Laboratory data

| formula | ordered moment [μB], measured |
|---|---|
| Mn3Ge (P63/mmc, give or take 0.1, at 10 K, by polarised neutron diffraction, on a single crystal, for Mn) | 2.2 |
| BaMn2Sb2 (I4/mmm, at 6 K, by neutron diffraction, on a single crystal, for Mn) | 3.83 |
| Mn2O3 (Pbca, powder, for Mn, 2 K) | 3.1 |
| LaCrO3 (Pnma, powder, for Cr) | 2.8 |
| SeCuO3 (P21/c, monoclinic, for Cu, 1.5 K) | 0.73 |
| Co2FeSi (Fm-3m, L2_1 full Heusler, for Fe, 300 K) | 2.6 |
| Eu0.95Zn2P2 (P-3m1, doped, trigonal CaAl2Si2-type, for Eu, 1.8 K) | 7 |
| LaMnPO (P4/nmm, ZrCuSiAs type, for Mn) | 3.2 |
| MnSb2O6 (P321, at 2.6 K, by neutron diffraction, on a powder, for Mn) | 4.6 |
| Fe4N (Pm-3m, film, cubic antiperovskite, for Fe) | 2.1 |
| Sr2CoClO3 (P4/nmm, at 3 K, by neutron diffraction, on a powder, for Co) | 2.82 |
| Ba2NiOsO6 (P-3m1, powder, for Ni, 5 K) | 1.47 |
| Sr2CoSi2O7 (P-421m, for Co, 2.3 K) | 2.86 |
| CoH4(ClO)2 (C2/m, for Co) | 3.3 |
| Mn3IrGe (P213, by neutron diffraction, on a powder, for Mn) | 3.39 |
| Pr2CBr (P63/mmc, powder, for Pr, 2 K) | 1.52 |
| Co2GeO4 (Fd-3m, roughly, for Co) | 3 |
| Fe4Bi2O9 (Pbam, for Fe, 15 K) | 3.52 |
| KFe2Se3 (Cmcm, powder, for Fe, 5 K) | 2.1 |
| CeTe (Fm-3m, at a low temperature, for Ce) | 0.3 |
| NaFe(GeO3)2 (C2/c, powder, for Fe, 1.5 K) | 3.857 |
| PrMnGe (Pmmn, powder, for Pr, 2 K) | 2.45 |
| Ni2ScSbO6 (R3, in a helical model with equal moments, at 1.7 K, by neutron diffraction, on a powder, for Ni) | 1.87 |
| CsMnI3 (P63/mmc, powder, for Mn) | 3.7 |